formula, source, unit cell
"Li2La2Ge3 (Cmcm, 200 K)", lab-measured, "a = 4.53 Å, b = 19 Å, c = 7.01 Å"
TiCd (P4/nmm), lab-measured, "a = 2.9 Å, c = 8.95 Å, 18.9 Å³ per atom"
LiYF4 (I41/a), lab-measured, "a = 5.16 Å, c = 10.74 Å, 11.9 Å³ per atom"
"C10H10Cl4N2Zn (P21/c, 173 K)", lab-measured, 12.6 Å³ per atom